InTlSnS₄ has a band gap of 1.8 eV. For SnBi₂S₄, $E_g$ = 0.54 eV. Ag₂ZnSiS₄ is characterized by a band gap of approximately 3.28 eV. The valence and conduction bands of Mn₂As₄H₃₂S₁₆N₈ are separated by about 2.31 eV. The band gap in Li₂EuGeS₄ amounts to about 2.54 eV. Pb₂As₂S₅ is a semiconductor with a band gap of 1.64 eV. LaTmS₃ exhibits a band gap of 1.6 eV. La₅As₂S₉Cl₃ is known to have a band gap of 2.87 eV. What is the band gap of ZnTm₂S₄? It is 3.6 eV. Take the band gap of GeS0.39Se0.61 to be 1.33 eV.